{"formula": "ErAl3 (Pm-3m, fitted from 150 to 300 K, from a Curie–Weiss fit, on a single crystal)", "source": "experimental", "effective paramagnetic moment [μB]": 9.8}
{"formula": "EuMg2Bi2 (P-3m1, along c, from a Curie–Weiss fit, on a single crystal)", "source": "experimental", "effective paramagnetic moment [μB]": 8}
{"formula": "PrSi (Pnma, along a, fitted from 100 to 300 K, from the magnetic susceptibility, on a single crystal)", "source": "experimental", "effective paramagnetic moment [μB]": 3.6}
{"formula": "Gd (P63/mmc, fitted above the Curie temperature, from the magnetic susceptibility, on a single crystal)", "source": "experimental", "effective paramagnetic moment [μB]": 8}
{"formula": "HoNiSb (F-43m, from the magnetic susceptibility)", "source": "experimental", "effective paramagnetic moment [μB]": 11}
{"formula": "DyCoSi2 (Cmcm, fitted above 50 K, by magnetic susceptibility, on a polycrystal)", "source": "experimental", "effective paramagnetic moment [μB]": 11}
{"formula": "EuPd2As2 (I4/mmm, along c, from the magnetic susceptibility, on a single crystal)", "source": "experimental", "effective paramagnetic moment [μB]": 7.9}
{"formula": "EuAg4Sb2 (R-3m, in the basal plane, fitted from 20 to 300 K, from a Curie–Weiss fit, on a single crystal)", "source": "experimental", "effective paramagnetic moment [μB]": 7.9}
{"formula": "Al2Ho (Fd-3m, from a Curie–Weiss fit, on a single crystal)", "source": "experimental", "effective paramagnetic moment [μB]": 10}
{"formula": "EuCuSb (P63/mmc, along c, from the magnetic susceptibility, on a single crystal)", "source": "experimental", "effective paramagnetic moment [μB]": 7.7}
{"formula": "NdTaO4 (C2/c, fitted from 50 to 300 K, from a Curie–Weiss fit, on a polycrystal)", "source": "experimental", "effective paramagnetic moment [μB]": 3.6}
{"formula": "TbPtIn (P-62m, fitted above 150 K, from a Curie–Weiss fit, on a single crystal)", "source": "experimental", "effective paramagnetic moment [μB]": 9.7}